## Zn2AsH3O6 (P21/c)
Measured results
unit cell: a = 12.801 Å, b = 7.939 Å, c = 10.226 Å

## Cs2TaCl6 (Fm-3m, powder, cubic K2PtCl6-type, 300 K)
Measured results
unit cell: a = 10.329 Å

## U2Cr2N2O17 (P21/c, 296 K)
Measured results
unit cell: 17.92 Å³ per atom

## Ti0.943V0.057O2 (C2/m, nanostructure)
Measured results
unit cell: a = 12.314 Å, b = 3.744 Å

## Nb0.3Ta0.7Se2 (P63/mmc)
Measured results
unit cell: a = 3.436 Å, c = 12.72 Å

## Rb3Ag2F7 (Cmce, powder, orthorhombic Ruddlesden-Popper, 300 K)
Measured results
unit cell: a = 21.758 Å, b = 6.358 Å, c = 6.357 Å

## Cu2ZnSn0.7Si0.3Se4 (I-42m)
Measured results
unit cell: a = 5.665 Å

## TiPtSi (Pnma, powder)
Measured results
unit cell: a = 6.336 Å, b = 3.802 Å, c = 7.337 Å

## H7C3SBr3O (Cc, 225 K)
Measured results
unit cell: 15.42 Å³ per atom

## Zn3B2O6 (Cc)
Measured results
unit cell: 11.16 Å³ per atom

## GaH15N5Cl3 (Pnma, 295 K)
Measured results
unit cell: a = 13.448 Å, b = 10.518 Å, c = 6.75 Å, 9.95 Å³ per atom

## CaNiN (P42/mmc)
Measured results
unit cell: a = 3.581 Å, c = 7.01 Å, 14.98 Å³ per atom